NaYbSe2 is characterized by a band gap of about 1.9 eV. Eg(PbVO2(SeO3)F) = 2.69 eV. YSe has a band gap of 0 eV. It is a metal. Pd2Se has no band gap: it is a metal. Rb2CdP2Se6 is known to have a band gap of 2.58 eV. Ba3Sc0.5In1.5O5Cu2S2 is a semiconductor with a band gap of approximately 2.09 eV.